For LaVO₄, Eg = 3.5 eV.

Sr₂YNbO₆ (Eg = 3.9 eV) is a wide-gap material.

NdFeO₃ has a band gap of around 2.06 eV.

The band gap of Cr₂O₃ is about 3.4 eV.

SrSn0.8Al0.2O3 possesses a band gap of 4.0 eV.

Eg(Al₂O₃ (sapphire)) = 9.0 eV.

With a band gap of about 2.0 eV, CaNbO₂N is a semiconductor.

What is the band gap of Bi₂CrO₆? It is about 2.05 eV.

Take the band gap of SrLa₄Ti₄O₁₅ to be about 3.82 eV.

Take the band gap of PrO₂ to be 2.0 eV.